Values from experiment

composition & method & value [mol% ZnTe] \\
\hline
TePb (Fm-3m, polycrystal): Upper bound on the solid solubility of ZnTe in PbTe doped with 1.5% Na: the limit is less than this amount, and excess ZnTe precipitates (a bound, not the limit itself; temperature not given) & experiment & 1 \\